RhBi₂ is metallic, so its band gap is 0 eV. The band gap of Bi₂Pb is 0 eV, as it is metallic. For Bi₃Sr, the band gap is zero. BiGdO₃'s band gap is 2.25 eV. Vanadium beryllide is a metal (E_g = 0 eV). For Be₂₂Tc, the band gap is zero. NpBe₁₃ is metallic, so its band gap is 0 eV. E_g(NH₄Be₂BO₃F₂) = 8.12 eV. FeBe₂ is a metal, with no band gap. Nb₃Be₂ has a band gap of 0 eV. It is a metal.